Table 4. Band gap of some solids
Material	E_g (eV)
CsPbBr2.4Cl0.6	2.41
Mo6S3Br6	1.64
Re6S8Br2	1.7
indium(I) bromide	2.13
Cs2NaLu0.995Ce0.005Br6	6.46
cesium hexabromopalladate(IV)	1.6